Table 3. Gap of some solids
Material	E_g (eV)
Ag3PS4	2.43
PdS	1.6
Cu6PS5Br	2.2
EuZrS3	1.09
Tl3AsS4	1.8
AgHgPS4	2.63